Reported measurements

compound, source, smallest direct gap [eV]
"Si (Fd-3m, low-field Schottky-barrier electroreflectance, 300 K)", measured, 3.29